For Cs2SnCl2.97Br3.03, the band gap is 3.59 eV. For PdSn₂, the band gap is zero. For Pb0.85Sn0.15Te, Eg = 0.11 eV. Na₂ZnSnS₄ possesses a band gap of 3.1 eV. The valence and conduction bands of SnS1.25Se0.75 are separated by approximately 1.71 eV. Sn0.97Ni0.03O2 has a band gap of 3.76 eV.